What is the band gap of LaWN3? It is about 1.2 eV.

La2TeO6 is a wide-gap material with a band gap of about 4.3 eV.

LaFe4Sb12 is a metallic conductor, and has no band gap.

LaPd2As2 has no band gap: it is a metal.